| Crystal | Energy gap (eV) |
|---|---|
| ZrGeTe | 0 |
| PtZr | 0 |
| BaHf0.54Zr0.46S3 | 1.94 |
| CsCuZrS3 | 1.42 |
| SnZrSe3 | 1.07 |
| zirconium titanate (ZrTiO4) | 3.65 |